Values from experiment

compound & method & linear thermal expansion coefficient [10⁻⁶/K] \\
\hline
KLu(WO4)2 (C2/c, powder, along a, 298 to 773 K) & experiment & 10.6 \\
Y2Si2O7 (C2/m, powder, along b, 293.15 to 1473.15 K) & experiment & 4.17 \\
EuVO4 (I41/amd, powder, along c, 303 to 1173 K) & experiment & 10.3 \\
Tm2O3 (Ia-3, 298 to 1573 K) & experiment & 8.6 \\
Cs2Ba(MoO4)2 (R-3m, 298 to 673 K) & experiment & 14.3 \\
Ta (Im-3m, 298 K) & experiment & 6.3 \\
HfTaC2 (Fm-3m, 95.7% dense, 298 to 2273 K) & experiment & 7.41 \\
CrB2 (P6/mmm, in the basal plane, 295 K) & experiment & 14 \\